The forbidden gap is 10.3 eV in RbF, against 8.18 eV in RbBe2BO3F2. Rb2PdC2 is characterized by a forbidden gap of 2.77 eV. Rb3Sb has a 1.0 eV forbidden gap. Sr0.5Rb0.5BiO3 has no forbidden gap: it is a metal. RbBiS2's forbidden gap is 1.36 eV. How wide is the forbidden gap in RbHgSbSe3? It's approximately 1.75 eV. Rb2TeBr6 possesses a forbidden gap of about 2.19 eV. For RbC8, the forbidden gap is zero. Rb3Bi2Br9 has a forbidden gap of around 2.62 eV.